Laboratory data

Na0.93Li0.07Al0.89Fe0.07Mn0.06As0.99O4.07H0.07F0.90 (C2/c) by measurement -> unit cell a = 6.574 Å, b = 8.505 Å, c = 7.019 Å
Na2MoH4O6 (Pbca, 295 K) by measurement -> unit cell a = 8.483 Å, b = 10.566 Å, c = 13.832 Å, 11.92 Å³ per atom
Sn0.94Mg0.06O2 (P42/mnm) by measurement -> unit cell a = 4.726 Å, c = 3.179 Å
H12C5NCl3 (P212121, 153 K) by measurement -> unit cell a = 7.143 Å, b = 10.415 Å, c = 13.248 Å, 11.73 Å³ per atom
Ni0.496Pt0.504 (Fm-3m) by measurement -> unit cell a = 3.76 Å
Nb0.7Ti0.3S2 (R3m, 3-layer polytype) by measurement -> unit cell a = 3.332 Å, c = 17.92 Å
BaFCl0.5Br0.5 (P4/nmm) by measurement -> unit cell a = 4.44 Å, c = 7.32 Å
HoAgGa (Imma) by measurement -> unit cell a = 4.526 Å, b = 7.001 Å, c = 7.802 Å
CdSnO3 (Pnma, 300 K) by measurement -> unit cell a = 5.577 Å, b = 7.874 Å, c = 5.458 Å
Nb2AsC (P63/mmc, powder) by measurement -> unit cell a = 3.324 Å
Rb4V6Te3O24 (R-3c, 296 K) by measurement -> unit cell a = 9.84 Å, c = 43.012 Å, 16.25 Å³ per atom
USb (Fm-3m) by measurement -> unit cell a = 6.204 Å, 29.85 Å³ per atom
TbMnSbO (P4/nmm, powder, 293 K) by measurement -> unit cell c = 9.392 Å
SrLiAs (Pnma, 295 K) by measurement -> unit cell a = 7.646 Å, b = 4.516 Å, c = 8.04 Å, 23.13 Å³ per atom
N6H26MgC10O8Cl2 (P-1, 293 K) by measurement -> unit cell 10.10 Å³ per atom
La3ReO8 (P21/m) by measurement -> unit cell 13.90 Å³ per atom
ZrTe2 (P-3m1) by measurement -> unit cell c = 6.625 Å
CuV2O6 (P-1, triclinic) by measurement -> unit cell a = 9.168 Å, b = 3.543 Å, c = 6.478 Å
Er3Rh2In4 (P-6, powder) by measurement -> unit cell a = 7.812 Å, c = 3.702 Å
C6H2NS (P212121, 100 K) by measurement -> unit cell a = 3.823 Å, b = 8.471 Å, c = 31.554 Å, 12.77 Å³ per atom
C6H5ClNO2 (C2, 173 K) by measurement -> unit cell 11.06 Å³ per atom
NbNO (P21/c, 298 K) by measurement -> unit cell a = 4.97 Å, b = 5.033 Å, c = 5.193 Å
K2PtCl6 (Fm-3m, powder, 298 K) by measurement -> unit cell a = 9.755 Å
Rb1.88N0.12H0.48TeCl6 (Fm-3m, 293 K) by measurement -> unit cell a = 10.25 Å
CaGeF6 (R-3, powder) by measurement -> unit cell a = 5.41 Å, c = 13.983 Å
Ga0.958In0.0394Se1.0026 (P63/mmc) by measurement -> unit cell c = 15.987 Å
FeH4Ru2C6Cl6O8 (P21/c, 140 K) by measurement -> unit cell 16.59 Å³ per atom
K2PtC4N4 (Pccn) by measurement -> unit cell a = 9.071 Å, b = 13.701 Å, c = 7.039 Å, 19.88 Å³ per atom
Li2NiS2O8 (Pbca, 293 K) by measurement -> unit cell a = 9.001 Å, b = 13.543 Å, c = 9.126 Å, 10.70 Å³ per atom
Ba5Eu8Zn4O21 (I4/m) by measurement -> unit cell a = 13.961 Å, c = 5.785 Å, 14.84 Å³ per atom
C2H9O7N5 (P-1, 173 K) by measurement -> unit cell 8.56 Å³ per atom
NbPd3 (Pmmn) by measurement -> unit cell a = 5.486 Å, b = 13.602 Å, c = 4.845 Å, 15.06 Å³ per atom